LiC12 is a metal, with no bandgap. Eg(LiAlSe2) = 3.6 eV. LiNb0.25Ta0.75O3 (Eg = 4.18 eV) is a wide-gap material. Eg(Cu3LiSn2O6) = 2.2 eV.